Ce4Sb3 is a metallic conductor, and has no band gap. Cs2NaY0.997Ce0.003Br6 is characterized by a band gap of about 6.16 eV.